Yb(MnSb)2 has a 0.4 eV band gap.

MnBi is a metal, with no band gap.

IrMn3 is metallic, so its band gap is 0 eV.

DyMn2O5 possesses a band gap of 1.78 eV.